Laboratory data

C12H12Cl4CuN2 (P-1, 165 K) was studied experimentally, and its unit cell equals a = 8.506 Å, b = 8.68 Å, c = 11.71 Å.